The gap of Nb3Br8 (0.37 eV) is narrower than that of CsPbBr2Cl (2.57 eV).